Band-gap energy
- Cu0.75Ag0.2InTe2: 0.93 eV
- Mn(BiTe2)2: 0.17 eV